CeSn3 is a metal ($E_g$ = 0 eV).

The conduction band of CsCe2CuSe4 lies 1.55 eV above its valence band.

Ce3Al11 has a band gap of 0 eV. It is a metal.

Take the band gap of CeRu4As12 to be 0.1 eV.